| Compound | Band gap (eV) |
|---|---|
| CdSnSBr₂ | 2.72 |
| In₂FeS₄ | 1.38 |
| SnS1.4Se0.6 | 1.65 |
| CsGaSnS₄ | 3.02 |
| Pb0.8Sn0.2S | 1.22 |
| ZnHg₃S₂Cl₄ | 2.65 |
| LaTmS₃ | 1.6 |
| Na₂SrSnS₄ | 3.12 |
| LiMo₆S₈ | 0 |
| mercury chromium sulfide (HgCr₂S₄) | 1.4 |